GaSb is a semiconductor with a band gap of about 0.7 eV.

Sr(SbO₃)₂ has a 5.0 eV band gap.

The valence and conduction bands of Sb2Se1.5Te1.5 are separated by 0.09 eV.

For Sb₅O₇I, $E_g$ = 3.3 eV.

The band gap in CrSbS₃ amounts to around 0.9 eV.

SrFe₄Sb₁₂ has no band gap: it is a metal.